Laboratory data

- Ag2ZnAlF7 (Imma, powder): unit cell (experimental) a = 7.237 Å, b = 10.14 Å, c = 7.59 Å
- NdHg2 (P-3m1): unit cell (experimental) a = 4.904 Å, c = 3.52 Å, 24.44 Å³ per atom
- Mg4Nb2O9 (P-3c1): unit cell (experimental) a = 5.161 Å, c = 14.028 Å, 10.79 Å³ per atom
- Rb2AgNbS4 (Fddd): unit cell (experimental) a = 5.931 Å
- In0.704Pd0.794Au0.502 (Pm-3m): unit cell (experimental) a = 3.239 Å
- HC3I2 (P2/c, 223 K): unit cell (experimental) 21.53 Å³ per atom
- K3Ir2O6 (R-3, 290 K): unit cell (experimental) a = 10.82 Å, c = 10.542 Å, 16.19 Å³ per atom
- CeRhIn2 (Cmcm, polycrystal): unit cell (experimental) c = 7.927 Å
- K2H2RuO5 (P212121): unit cell (experimental) a = 6.699 Å, b = 8.031 Å, c = 10.616 Å, 14.28 Å³ per atom
- FeCuS2 (I-42d): unit cell (experimental) a = 5.289 Å, c = 10.422 Å, 18.22 Å³ per atom
- Cs3GaP2 (P21/c): unit cell (experimental) 37.64 Å³ per atom
- PbWO4 (I41/a, 290 K): unit cell (experimental) a = 5.432 Å, c = 12.048 Å, 14.81 Å³ per atom
- CoB3W3 (Cmcm): unit cell (experimental) a = 3.173 Å, b = 8.422 Å, c = 10.728 Å, 10.24 Å³ per atom
- Co0.5Mn0.5Fe2O4 (Fd-3m): unit cell (experimental) a = 8.395 Å
- MoIr3 (P63/mmc, polycrystal): unit cell (experimental) a = 5.487 Å, c = 4.385 Å
- RbCdGeAs2 (P-1, 173 K): unit cell (experimental) 27.30 Å³ per atom
- MnNiSi (Pnma, powder): unit cell (experimental) c = 6.89 Å
- Co2.398Zn16.245Mn1.357 (P62, hexagonal delta-phase, hP60, 293 K): unit cell (experimental) a = 11.326 Å, c = 7.739 Å
- ZnTeH8N4 (P21, 293 K): unit cell (experimental) 10.78 Å³ per atom
- EuO (Fm-3m, rock salt, 300 K): unit cell (experimental) a = 5.144 Å
- SrMnBi2 (I4/mmm): unit cell (experimental) a = 4.58 Å, c = 23.13 Å, 30.32 Å³ per atom
- TaNi2 (I4/mmm): unit cell (experimental) a = 3.154 Å, c = 7.905 Å, 13.11 Å³ per atom
- Al3Zr0.87Sc0.13 (I4/mmm): unit cell (experimental) a = 4.007 Å, c = 17.261 Å
- B3H20C3N3 (P21/c, 143 K): unit cell (experimental) 8.45 Å³ per atom